The band gap in SnPbO₃ amounts to approximately 2.8 eV.

The accepted value for the band gap of Ca₂Pb is around 0.46 eV.

Consider Sr0.25Pb1.75GeSe4, which has a band gap of 1.45 eV.

What is the band gap of Ta₃Pb? It has none, as it is a metal.

The band gap of Pb₃Th is 0 eV, as it is metallic.

PbGeS₃ is a semiconductor with a band gap of approximately 2.57 eV.

With a band gap of 3.68 eV, Zn₃Pb₃TeV₂O₁₄ is a wide-gap material.

Pb₃Nb₂O₈ is known to have a band gap of 2.72 eV.

The valence and conduction bands of Pb₉Sb₈S₂₁ are separated by about 1.5 eV.

The band gap of PbTl₂ is 0 eV, as it is metallic.